For Ca0.95Mn0.05MoO4, E_g = 3.76 eV.

What is the band gap of Mn3B4? It has none, as it is a metal.

MnCuSb is a metal (E_g = 0 eV).

NiMn has a band gap of 0 eV. It is a metal.

It takes around 2.65 eV to lift an electron across the band gap of Mn(SbO2)2.

Co2MnSi is a metallic conductor, and has no band gap.